Some typical values of the band gap are 3.0 eV for Lu0.5Tb0.5VO4, 0 eV for LuCu2Si2, 4.2 eV for LuI3, 3.68 eV for Lu0.5Ho0.5VO4, 0 eV for LuPd3, 2.2 eV for LuRhO3, 3.8 eV for LuVO4, 3.64 eV for Lu0.5Dy0.5VO4, 11.0 eV for LiLuF4 and 3.7 eV for ZnLu2S4.